Another example is In₆S₇, with a bandgap of around 0.64 eV. InGaZn₉O₁₂ has a bandgap of 3.02 eV. Zn₂InGaO₅'s bandgap is about 3.23 eV. The bandgap of InTe is about 0.22 eV. InPS₄ is known to have a bandgap of approximately 3.44 eV. In₂Mo₆Te₆ is metallic, so its bandgap is 0 eV. CuIn₅S₈ possesses a bandgap of around 1.3 eV. NaInSnS₄ possesses a bandgap of about 2.4 eV. The bandgap of In0.821Ga0.179As is about 0.54 eV. What is the bandgap of InAs? It is 0.36 eV.